Bandgap
- Ce3Pt3Sb4: 0.08 eV
- ZnCe6Si2S14: 1.8 eV
- CeAl2Ga2: 0 eV
- Ce3Br(SiS4)2: 2.82 eV
- CeRhSi2: 0 eV
- CeCoGe3: 0 eV
- CePt: 0 eV
- cerous oxide: 2.4 eV
- cerium monosilicide (CeSi): 0 eV
- CeBRh3: 0 eV